| Material | Eg (eV) |
|---|---|
| CdGa4Sb4Te | 0.8 |
| CdGa2O4 | 3.5 |